Laboratory data

formula, source, unit cell
"CH4O2N4 (P-1, 150 K)", experimental, 9.42 Å³ per atom
Ce3Fe0.1Ga1.6S7 (P63), experimental, "a = 10.086 Å, c = 6.044 Å"
Cs2ReCl6 (Fm-3m), experimental, "a = 10.255 Å, 29.96 Å³ per atom"
"PrFeAsO (P4/nmm, powder, 293 K)", experimental, "a = 3.989 Å, c = 8.597 Å"
Ba2CePtO6 (Fm-3m), experimental, "a = 8.409 Å, 14.86 Å³ per atom"
LaOF (P4/nmm), experimental, "a = 4.091 Å, c = 5.852 Å, 16.32 Å³ per atom"
CaCuAs (P63/mmc), experimental, a = 4.184 Å
"EuPt2 (Fd-3m, powder)", experimental, a = 7.731 Å
KReO4 (I41), experimental, "a = 5.661 Å, c = 12.611 Å, 16.84 Å³ per atom"
Zr2Cr4Si5 (Ibam), experimental, "a = 7.635 Å, b = 16.125 Å, c = 5.001 Å"
"N2H14ZnC4O6Cl2 (C2/c, 293 K)", experimental, 9.82 Å³ per atom
HoRhIn5 (P4/mmm), experimental, "a = 4.59 Å, c = 7.389 Å"
Am (P63/mmc), experimental, "a = 3.468 Å, c = 11.24 Å"
KRh2As2 (I4/mmm), experimental, a = 3.987 Å
Sb2S3 (Pnma), experimental, "a = 11.284 Å, b = 3.822 Å, c = 11.203 Å, 24.16 Å³ per atom"
"LiCoO2 (R-3m, powder, layered alpha-NaFeO2 type (O3))", experimental, c = 14.06 Å
"Tl3PdBr5 (Pbca, 293 K)", experimental, "a = 7.823 Å, b = 16.812 Å, c = 17.299 Å, 31.60 Å³ per atom"
PbSn0.25Ti0.75O3 (P4mm), experimental, "a = 3.956 Å, c = 4.095 Å"
"CeCu2.2Si0.294Ge1.706 (I4/mmm, 1.6 K)", experimental, "a = 4.118 Å, c = 10.068 Å"
Fe2.6Ti0.4O4 (Fd-3m), experimental, a = 8.441 Å
"SrP2H12CCl2O11 (Pna21, 120 K)", experimental, "a = 10.521 Å, b = 11.859 Å, c = 10.916 Å, 11.74 Å³ per atom"
"C3H6O (P21/c, powder, 3 K)", experimental, b = 4.152 Å
Mn2GaFe (Pm-3m), experimental, a = 3.753 Å
Zr5Si3 (P63/mcm), experimental, c = 5.558 Å
Sr2Mn0.5Ir0.5O3.25H0.75 (I4/mmm), experimental, "a = 3.789 Å, c = 12.806 Å"
"HfIrSi (Pnma, powder, orthorhombic Co2Si-type, Pnma setting)", experimental, "a = 6.643 Å, b = 3.93 Å, c = 7.376 Å"
"Nb2O5 (P2/m, powder, 298 K)", experimental, "a = 21.08 Å, b = 3.83 Å, c = 19.33 Å"
MnRh (Pm-3m), experimental, "a = 3.051 Å, 14.20 Å³ per atom"
Li0.12Na0.88NbO3 (R3c), experimental, "a = 5.474 Å, c = 13.736 Å"
SiHg4S6 (Cc), experimental, 22.96 Å³ per atom
C8H32N4O16P4 (I-4), experimental, "a = 10.746 Å, c = 10.071 Å"
Mn3Al10 (P63/mmc), experimental, "a = 7.543 Å, c = 7.898 Å"